Table 1. Band-gap energy of some solids
Material	$E_g$ (eV)
LaSbSe2O	1.0
CdTl2Se4	0.84
Rb4Pb(PSe4)2	2.22
Al0.08In1.92Se3	1.8
mercury chromium selenide (HgCr2Se4)	0.84
La4Se3O4	1.89